What is the band gap of AgScO2? It is about 3.8 eV.

PtSc has a band gap of 0 eV. It is a metal.

BaSr2Sc2Cu2S2O5 exhibits a band gap of about 3.21 eV.

Sc6OsTe2 is metallic, so its band gap is 0 eV.

Gd1.05Sc0.95Se3 has a 1.2 eV band gap.

NaScTe2 is a semiconductor whose band gap is 1.2 eV.